How wide is the gap in Lu0.5Nd0.5VO4? It's about 3.65 eV.

Lu is a metallic conductor, and has no gap.

With a gap of approximately 3.0 eV, Lu0.5Tb0.5VO4 is a semiconductor.

For Lu2C3, the gap is zero.